Table 3. Band gap of some solids
Material	Eg (eV)
Tl₄PbSe₃	0.34
CrSbSe₃	0.7